ErVO4 (I41/amd) | lab-measured | Néel temperature 0.4 K
Ce2PdGa12 (P4/nbm, roughly, by magnetometry and specific heat, on a single crystal) | lab-measured | Néel temperature 11 K
CsCo2Se2 (I4/mmm, roughly, by magnetic susceptibility, on a single crystal) | lab-measured | Néel temperature 66 K
PrCo2Ge2 (I4/mmm, of the Pr moments, by magnetisation, resistivity and heat capacity, on a single crystal, for Pr) | lab-measured | Néel temperature 26.7 K
CrB2 (P6/mmm, from the heat capacity, on a single crystal) | lab-measured | Néel temperature 88.5 K
DyBiPt (F-43m, by magnetic susceptibility, on a single crystal) | lab-measured | Néel temperature 3.5 K
Ho2Pd2Pb (P4/mbm, by magnetic susceptibility, on a polycrystal) | lab-measured | Néel temperature 4.5 K
DyH2 (Fm-3m, with short-range order up to 6 K, by Mössbauer spectroscopy) | lab-measured | Néel temperature 3.3 K
MoF3 (R-3c) | lab-measured | Néel temperature 185 K
CsFe(MoO4)2 (P-3) | lab-measured | Néel temperature 4.5 K
NaMnCl3 (R-3, by magnetic susceptibility) | lab-measured | Néel temperature 6.3 K
Ca3MnNiO6 (R-3c, by heat capacity and susceptibility, on a polycrystal) | lab-measured | Néel temperature 17 K